Band gap
- CsHfCuSe₃: 1.2 eV
- Cs₂Sn₂S₆: 2.44 eV
- CuBS₂: 3.61 eV
- UCu₂Si₂: 0 eV